Another example is CuInS0.8Se1.2, with a gap of approximately 1.09 eV. Cu₄Al₃ has no gap: it is a metal.